IrAs2 has a wider gap (1.0 eV) than Na2IrO3 (0.42 eV). For MoIr, the gap is zero. GeHfIr has no gap: it is a metal. GeIrZr is metallic, so its gap is 0 eV. U3Ir has a gap of 0 eV. It is a metal. IrNb is a metallic conductor, and has no gap. The gap of Ir3Th7 is 0 eV, as it is metallic. The valence and conduction bands of TaIrGe are separated by approximately 1.64 eV. SrIr4In2Ge4 is a narrow-gap material. Its gap is around 0.25 eV.